composition, source, Vickers hardness [GPa]
"Cr5B3 (I4/mcm, load 0.49 N)", measured, 14.9
"NbMo (Im-3m, load 98 N)", measured, 3.9
"Ir3Si (I4/mcm, polycrystal, load 0.1 N)", measured, 11.53
"SrS (Fm-3m, polycrystal, load 0.196 N)", measured, 2.07
"W0.034Mo0.966 (Im-3m, load 9.81 N, 300 K)", measured, 1.74
NaCl (Fm-3m), measured, 0.3
"Ti (P6/mmm, polycrystal)", measured, 2.5
"La2Zr2O7 (Fd-3m, polycrystal, 98.75% dense, load 9.81 N)", measured, 9.72
"Nb0.98Rh0.02 (Im-3m, load 9.81 N, 300 K)", measured, 1.4
"Al2(FeSi)3 (P-1, polycrystal, 98% dense)", measured, 8.65
B6O (R-3m), measured, 35
C (Fd-3m), measured, 96